Values from experiment

composition, source, unit cell
DyFe6Sn6 (Cmmm), lab-measured, "a = 5.363 Å, b = 46.56 Å, c = 8.873 Å, 17.04 Å³ per atom"
YCuW2O8 (P2/c), lab-measured, 12.21 Å³ per atom
"ErSF (P63/mmc, powder)", lab-measured, "a = 4.026 Å, c = 16.464 Å"
"(TaSe4)2I (I422, high-temperature tetragonal chain structure)", lab-measured, a = 9.59 Å
"Li6FeCl8 (Fm-3m, powder)", lab-measured, a = 10.293 Å
"Ag3CuS2 (I41/amd, powder)", lab-measured, "a = 8.637 Å, c = 11.769 Å"
"LaIr3 (R-3m, rhombohedral PuNi3 type, hexagonal setting)", lab-measured, "a = 5.32 Å, c = 26.34 Å"
"C14H18CoN2O5 (P1, 205 K)", lab-measured, 11.36 Å³ per atom
"C9H10O2 (P-1, 293 K)", lab-measured, 9.01 Å³ per atom
"Gd3In2Ga3O12 (Ia-3d, powder, cubic garnet, 300 K)", lab-measured, a = 12.661 Å
"C9H10O4 (P21, 298 K)", lab-measured, 9.75 Å³ per atom
"H5C2N (P21/c, 150 K)", lab-measured, 7.78 Å³ per atom